The bandgap is 0 eV for LuPd₃ and 0 eV for LuPd₂Si₂.